With a band gap of 2.3 eV, CdSc₂S₄ is a semiconductor.

Consider Cu2CdGeS0.8Se3.2, which has a band gap of 1.45 eV.

Consider Zn0.92Cd0.08Se, which has a band gap of 2.61 eV.

The band gap is 1.0 eV in CdAs₂, against 0.55 eV in Cd₃P₂.

The accepted value for the band gap of CdFe₂O₄ is around 2.3 eV.

CdBr₂ is a wide-gap material. Its band gap is about 4.5 eV.

Cd0.908Zn0.092Te's band gap is approximately 1.56 eV.

The conduction band of KCdCO₃F lies approximately 5.11 eV above its valence band.

For Cd0.95Mn0.05Te, the band gap is 1.66 eV.